{"formula": "CaBr2 (Pnnm)", "source": "lab-measured", "formation enthalpy [kJ/mol]": -683.7}
{"formula": "Fe3Si (Fm-3m, at 298 K, by metal solution calorimetry)", "source": "lab-measured", "formation enthalpy [kJ/mol]": -103}
{"formula": "CoSi (P213, 298 K)", "source": "lab-measured", "formation enthalpy [kJ/mol]": -94.59}
{"formula": "Ti5Si3 (P63/mcm)", "source": "lab-measured", "formation enthalpy [kJ/mol]": -590}
{"formula": "Mg3Sb2 (P-3m1, 298 K)", "source": "lab-measured", "formation enthalpy [kJ/mol]": -240}
{"formula": "MoS2 (P63/mmc, 298 K)", "source": "lab-measured", "formation enthalpy [kJ/mol]": -275.7}
{"formula": "ZrH2 (I4/mmm, 298 K)", "source": "lab-measured", "formation enthalpy [kJ/mol]": -166.1}
{"formula": "SnSb2Te4 (R-3m, powder, 298 K)", "source": "lab-measured", "formation enthalpy [kJ/mol]": -143.6}